ZrSSe
Band gap: 1.46 eV

BiCuSeO
Band gap: 0.8 eV

Cs2MgGe3Se8
Band gap: 2.04 eV

niobium triselenide
Band gap: 0 eV

BaBiSe3
Band gap: 0.9 eV

Se (hexagonal)
Band gap: 1.8 eV